| Crystal | Energy gap (eV) |
|---|---|
| Pb0.4Ca0.3Sr0.3MoO4 | 3.4 |
| SrEr2S4 | 3.54 |
| tristrontium aluminate | 6.3 |
| strontium orthovanadate | 3.75 |